$E_g$(CsB3O5) = 7.42 eV. Cs2Sn2IBr5 has a gap of 1.71 eV. Going from CsTe2O6 to CsMg0.25W1.75O6, the gap rises from 1.36 eV to 3.5 eV. $E_g$(Cs2UCl6) = 3.17 eV. The valence and conduction bands of CsCdGdSe3 are separated by approximately 2.6 eV. CsF is an insulator. Its gap is around 9.9 eV. CsIO2F2's gap is about 4.5 eV. Another example is Cs2SnBr4.25Cl1.75, with a gap of 3.33 eV. Cs2ZnGe3S8 possesses a gap of about 3.32 eV.